| Compound | Gap (eV) |
|---|---|
| PbSb | 0 |
| PbTe0.65Se0.35 | 0.3 |